compound & method & Curie temperature [K] \\
\hline
YFe2 (Fd-3m) & experiment & 545 \\